Measurements on FeSi2 (Cmce, Hall, 295 K) yield a hole mobility of 46 cm²/(V s). By experiment, one obtains for ZnSb (Pbca, polycrystal, 2.3e+18 carriers per cm³, Hall, 295 K) a hole mobility of 321 cm²/(V s). By experiment, one obtains for GaSe (P-6m2, along c, 300 K) a hole mobility of 210 cm²/(V s). By experiment, one obtains for Pb0.30Sn0.67Mn0.03Te (Fm-3m, 2.6e+20 carriers per cm³, Hall, 295 K) a hole mobility of 110 cm²/(V s). Measurements on ZnSiP2 (I-42d, 295 K) yield a hole mobility of 25 cm²/(V s). Measurements on FeSe2 (Pnnm, polycrystal, 99.7% dense, 1.7e+19 carriers per cm³, Hall, 300 K) yield a hole mobility of 4.01 cm²/(V s). By experiment, one obtains for Si (Fd-3m, drift, 295 K) a hole mobility of 500 cm²/(V s). Measurements on AlVFe2 (Fm-3m, polycrystal, 3.9e+20 carriers per cm³, Hall, 300 K) yield a hole mobility of 25.8 cm²/(V s).